Pt₃In₂ is metallic, so its bandgap is 0 eV.

For Al₂Pt, the bandgap is zero.

PtTe is a metal, with no bandgap.

LaPt₅ is a metal (Eg = 0 eV).

UPtGa has no bandgap: it is a metal.

For UPt₃, the bandgap is zero.